Gap
- K3Sm(AsS4)2: 2.2 eV
- KAl0.33Te1.67O6: 2.05 eV
- KCa2Nb3O10: 3.5 eV
- KPb2Cl5: 4.79 eV